Reported measurements

- LaNbO4 (C2/c, at room temperature, by Raman spectroscopy, on a polycrystal): highest zone-centre phonon (measured) 803 cm⁻¹
- GaS (P63/mmc, few layer, 2 layers, 2H (beta)): highest zone-centre phonon (measured) 361.5 cm⁻¹
- Na5Yb(WO4)4 (I41/a, powder): highest zone-centre phonon (measured) 935 cm⁻¹
- GaGeTe (R-3m, alpha, trigonal layered, 300 K): highest zone-centre phonon (measured) 296 cm⁻¹
- Ge0.86Sn0.14 (Fd-3m, 300 K): highest zone-centre phonon (measured) 292.4 cm⁻¹
- Fe3O4 (Fd-3m, cubic inverse spinel): highest zone-centre phonon (measured) 668 cm⁻¹
- NaS2 (I-42d, powder): highest zone-centre phonon (measured) 482 cm⁻¹
- MgGeO3 (C2/c, powder): highest zone-centre phonon (measured) 859 cm⁻¹
- AsI3 (R-3): highest zone-centre phonon (measured) 216 cm⁻¹
- BiSbTeSe2 (R3m, 5 K): highest zone-centre phonon (measured) 186.6 cm⁻¹
- C (Fmmm, nanostructure): highest zone-centre phonon (measured) 1584 cm⁻¹
- LuH1.96N0.02 (Fm-3m): highest zone-centre phonon (measured) 1200 cm⁻¹